Values from experiment

NdFe4P12 (Im-3) | measured | unit cell a = 7.809 Å, 14.00 Å³ per atom
TeAsBr3F6 (P21/c) | measured | unit cell 22.30 Å³ per atom
SrO (Fm-3m) | measured | unit cell a = 5.14 Å, 16.97 Å³ per atom
C3H3ON (Pca21, 100 K) | measured | unit cell a = 18.905 Å, b = 6.484 Å, c = 5.016 Å, 9.61 Å³ per atom
Ce0.42La0.58CrGe3 (P63/mmc, hexagonal perovskite, 295 K) | measured | unit cell a = 6.168 Å, c = 5.737 Å
CsUV3O11 (P21/c) | measured | unit cell 14.70 Å³ per atom
Ba3B6O11F2 (P21, 296 K) | measured | unit cell 12.03 Å³ per atom
CsGaSe2 (C2/c, powder, 293 K) | measured | unit cell a = 11.048 Å
MgHfF6 (Fm-3m, 301 K) | measured | unit cell a = 7.916 Å
NiH11C5SNO7 (P21/c, 193 K) | measured | unit cell 9.23 Å³ per atom
MoC (P-6m2, hexagonal) | measured | unit cell a = 2.901 Å, c = 2.786 Å
C10H2Cl2O2S2 (P21/c, 100 K) | measured | unit cell a = 3.851 Å, b = 19.822 Å, c = 13.742 Å
RbFe2F6 (Pnma, 296 K) | measured | unit cell a = 7.018 Å, b = 7.45 Å, c = 10.177 Å, 14.78 Å³ per atom
PuP2H6CO8 (P21/c, 100 K) | measured | unit cell 9.93 Å³ per atom
Ba0.825Sr0.175TiO3 (P4mm, 295 K) | measured | unit cell a = 3.982 Å, c = 4.003 Å
ZnNi10P3 (P-3m1) | measured | unit cell a = 7.665 Å, c = 9.36 Å, 11.34 Å³ per atom
Al9Ir2 (P21/c) | measured | unit cell c = 8.734 Å
PH14C4S2NO2 (P21/c, 120 K) | measured | unit cell 10.63 Å³ per atom
LiMoPO6 (P21/c, 293 K) | measured | unit cell 12.47 Å³ per atom
C8H2O8Os3S2 (C2/c) | measured | unit cell 16.31 Å³ per atom
Bi3Ni (Pnma, powder, orthorhombic, Pnma setting, 300 K) | measured | unit cell a = 8.878 Å, b = 4.102 Å, c = 11.479 Å
K2CuSCl2O4 (Pnma) | measured | unit cell a = 7.732 Å, b = 6.078 Å, c = 16.292 Å, 19.14 Å³ per atom
AgH2C2N3 (P-1, 293 K) | measured | unit cell 12.23 Å³ per atom
Sn0.97Ir0.03O2 (P42/mnm, film) | measured | unit cell a = 4.742 Å, c = 3.191 Å
Ni2Mo3O8 (P63mc, powder, 15 K) | measured | unit cell a = 5.747 Å, c = 9.863 Å
Sr2ErRuO6 (P21/c) | measured | unit cell 13.54 Å³ per atom
Ti0.95Hf0.05O2 (I41/amd, nanostructure) | measured | unit cell a = 3.801 Å, c = 9.556 Å
TaSn2 (Fddd) | measured | unit cell a = 5.628 Å, b = 9.801 Å, c = 19.177 Å, 22.04 Å³ per atom
AgAuCl4 (C2/c) | measured | unit cell b = 4.101 Å
YCo2B2 (I4/mmm) | measured | unit cell a = 3.563 Å, c = 9.33 Å, 11.84 Å³ per atom
Li2MnP2O7 (P21/c, 295 K) | measured | unit cell 11.08 Å³ per atom
IrSe2 (Pnma) | measured | unit cell a = 20.94 Å, b = 3.74 Å, c = 5.93 Å, 19.35 Å³ per atom